Experimental results

formula, source, band gap [eV]
"CuIn0.75Al0.25Se2 (I-42d, film, long-wavelength edge of solar-cell quantum efficiency)", measured, 1.2
"Al0.16Ga1.84O3 (R-3c, film, optical transmittance)", measured, 5.3
"Sr2IrO4 (I41/acd, film, optical absorption edge, 295 K)", measured, 0.1
"YbB12 (Fm-3m, cubic dodecaboride, Arrhenius fit of electrical resistivity)", measured, 0.013
"HgGa2Se4 (I-4, a direct gap, at an unstated temperature)", measured, 1.9
"RuS1.90 (Pa-3, optical absorption)", measured, 1.2
"AlP (F-43m, excitonic edge of the indirect gap, 4 K)", measured, 2.5
"PbBiO2I (I4/mmm, optical absorption)", measured, 2.3
"GaAs0.983Bi0.017 (F-43m, contactless electroreflectance, 300 K)", measured, 1.3
"Cd0.9716Zn0.0284Te (F-43m, photoacoustic absorption edge, 300 K)", measured, 1.5
"MoO3 (Pnma, powder, orthorhombic, UV-vis diffuse reflectance)", measured, 3.0
"EuH2 (Pnma, optical absorption)", measured, 1.9
"Ca2CuO3 (Immm, electron spectroscopy)", measured, 1.7
"TaIrGe (F-43m, ceramic, cubic half-Heusler (LiAlSi-type), UV-vis diffuse reflectance, 300 K)", measured, 1.6
"Cd0.9432Zn0.0568Te (F-43m, photoacoustic absorption edge, 300 K)", measured, 1.5
"CuCSNI0.01 (R3m, 3-layer polytype, film, optical absorption edge)", measured, 4.0